Ag2CdSiS4 is a semiconductor with a forbidden gap of 2.56 eV.

With a forbidden gap of about 1.7 eV, AgRhO2 is a semiconductor.

Ag0.25Zn0.75 is metallic, so its forbidden gap is 0 eV.

Ag2SrGeS4 is known to have a forbidden gap of 1.73 eV.

Disilver oxide is a semiconductor whose forbidden gap is 1.2 eV.

Ag3AuTe2 has a 0.58 eV forbidden gap.